The conduction band of lithium nickel phosphate (LiNiPO4) lies approximately 5.1 eV above its valence band.

It takes around 2.4 eV to lift an electron across the band gap of LiLa3SnS7.

Another example is lithium chloride (LiCl), with a band gap of 9.4 eV.

The band gap in LN (LiNbO3) amounts to about 4.0 eV.